Reported measurements

- FeSi (P213): Effective mass of the holes introduced by replacing 5% of the Si in FeSi with Al, from the linear specific-heat term in a free-electron analysis with 8 degenerate valleys (uncertainty 1 m_e; 17 m_e if the degeneracy is ignored): value (lab-measured) 4.25 m_e